What is the band gap of Ba2BiInS5? It is around 1.55 eV.

Cs2InAgBr6's band gap is around 2.36 eV.

For In2O3(ZnO)3, the band gap is around 2.6 eV.

GaInP2's band gap is 1.9 eV.

For Na3InP2, the band gap is around 1.37 eV.

Ir6In32S21 is characterized by a band gap of 1.48 eV.

InTl is metallic, so its band gap is 0 eV.

For InP, the band gap is 1.35 eV.

The band gap in NaInS1.5Se0.5 amounts to approximately 2.89 eV.

Ce3In has a band gap of 0 eV. It is a metal.